Take the band gap of Ba₃In₂Cu₂Se₂O₅ to be around 1.32 eV.

Mg₂In is metallic, so its band gap is 0 eV.

What is the band gap of EuIr₄In₂Ge₄? It is 0.26 eV.

The band gap in InBr amounts to 2.13 eV.

InSe exhibits a band gap of approximately 1.25 eV.

InCuSeS possesses a band gap of about 1.2 eV.